Take the forbidden gap of Cs2ZnGe3Te8 to be 1.07 eV.

The accepted value for the forbidden gap of ZnSe is approximately 2.7 eV.

With a forbidden gap of around 0.37 eV, CeZn3P3 is a narrow-gap material.

Zn0.9Mn0.1Ga2Se4 is characterized by a forbidden gap of 2.34 eV.